For SrPdGe₃, the band gap is zero. SrHfO₃ has a 6.1 eV band gap. For Sr₂ZnGe₂OS₆, Eg = 3.3 eV. The band gap in Sr2Ni0.6Zn0.4TeO6 amounts to 3.8 eV.